{"formula": "SrTiO3 (Pm-3m, film): Sr fraction x in Pb1-xSrxTiO3 at the room-temperature boundary between the cubic and the ferroelectric tetragonal phase; SrTiO3 turns tetragonal when more than about 42% of its Sr is replaced by Pb", "source": "lab-measured", "value [Sr fraction x in Pb1-xSrxTiO3]": 0.58}